Table 8. Band gap of some solids
Material	E_g (eV)
La2Mn2Se2O3	1.38
LaCoAsO	0
LaBe13	0
LaRu2Si2	0
La3GaS5O	2.3
Na2La2Ti3O10	3.5
LaRhO3	1.6
La3WO6Cl3	3.84
LaRu2	0
La4InSbS9	2.07